What is the bandgap of Er2S3? It is 2.58 eV. The bandgap is 2.38 eV in MgEr2S4, against 1.6 eV in LaErS3. Er has a bandgap of 0 eV. It is a metal. The valence and conduction bands of CdEr2S4 are separated by approximately 1.8 eV. ErMn6Sn6 has a bandgap of 0 eV. It is a metal.